Ge0.8Si0.2 is a semiconductor with a band gap of 0.86 eV. CeRu2Si2 is a metal, with no band gap.